For SrZnSnSe4, Eg = 2.14 eV.

What is the energy gap of Cu3PS3Se? It is approximately 2.06 eV.

Lead monoselenide (PbSe) possesses an energy gap of around 0.27 eV.

SnS1.74Se0.26 has an energy gap of about 1.92 eV.

In1.6Ga0.4HgSe4 has an energy gap of 1.69 eV.

For K0.8Fe1.6Se2, the energy gap is about 0.5 eV.

The energy gap of SnS0.8Se1.2 is 1.53 eV.

BaFe1.79Se3 (Eg = 0.3 eV) is a narrow-gap material.

The energy gap is 2.25 eV in CuAlGeSe4, against 1.55 eV in Ag2In2GeSe6.